formula	unit cell (measured)
YbH2ClO2 (Pnma, 140 K)	a = 12.638 Å, b = 3.556 Å, c = 6.221 Å, 11.65 Å³ per atom
Bi2S3 (Pnma, powder)	c = 11.173 Å
ZnH5C4N4O2 (C2/c, 293 K)	12.49 Å³ per atom
Nb0.249Mo0.807Co1.944 (Fd-3m)	a = 6.663 Å
AgAuF4 (I4/mcm, powder)	a = 5.791 Å, c = 10.817 Å
CsReO4 (Pnma, powder, 295 K)	a = 5.748 Å, b = 5.988 Å, c = 14.293 Å
Rb2Mo9S11 (R-3c, 293 K)	a = 9.356 Å, c = 35.935 Å, 20.64 Å³ per atom
Mg5TiAl14HO28 (P-3m1)	a = 5.7 Å, c = 32.2 Å, 9.25 Å³ per atom
Rb3TaO8 (I-42m, powder)	c = 8.063 Å
C8H9BrN2O4 (P-1, 100 K)	10.47 Å³ per atom
ZnP2 (P43212)	a = 5.073 Å, c = 18.57 Å
SmB2Ru3 (P6/mmm)	a = 5.536 Å, c = 2.997 Å, 13.26 Å³ per atom
Ca2MgP2H4O10 (P-1)	9.77 Å³ per atom
Ge2Bi2Te5 (P-3m1, powder)	c = 17.335 Å
C10H7Br2NO3S (P-1, 293.1 K)	a = 4.812 Å, b = 7.383 Å, c = 18.444 Å
CuH3C4I2N2 (P212121, 293 K)	a = 4.183 Å, b = 10.814 Å, c = 17.961 Å, 16.93 Å³ per atom
NaNO3 (R-3c, 120 K)	a = 5.066 Å, c = 16.593 Å
TePt (P63/mmc)	a = 4.111 Å, c = 5.446 Å, 19.93 Å³ per atom
Mn3Cu0.5Co0.5N0.88 (Pm-3m, 295 K)	a = 3.889 Å
Sr3Rh4Pb13 (Pm-3n)	a = 10.053 Å, 25.40 Å³ per atom
Ba3Ho2P4S16 (Pbcn, 293 K)	a = 19.088 Å, b = 10.248 Å, c = 12.565 Å, 24.58 Å³ per atom
KHfCuS3 (Cmcm)	a = 3.717 Å, b = 14.011 Å, c = 9.766 Å
GdFe4P12 (Im-3, powder)	a = 7.796 Å
UNCl (P4/nmm)	a = 3.979 Å, c = 6.811 Å, 17.97 Å³ per atom
BaNaNdGe3O9 (P212121)	a = 5.876 Å, b = 11.688 Å, c = 12.899 Å, 14.76 Å³ per atom
H11C5SNO5 (P212121, 173 K)	a = 6.542 Å, b = 10.964 Å, c = 11.614 Å, 9.05 Å³ per atom
PrAu2Ge2 (I4/mmm, powder, ThCr2Si2-type tetragonal, 300 K)	a = 4.366 Å, c = 10.443 Å
Ca3PN (Pm-3m)	a = 4.73 Å, 21.16 Å³ per atom
CuInTe2 (I-42d)	a = 6.2 Å, c = 12.44 Å
H15C6N (Pca21, 150 K)	a = 6.973 Å, b = 17.798 Å, c = 5.611 Å, 7.91 Å³ per atom
KDy2Cl7 (P21/c)	27.66 Å³ per atom
AgH8C3NCl2 (P21/c, 293 K)	11.20 Å³ per atom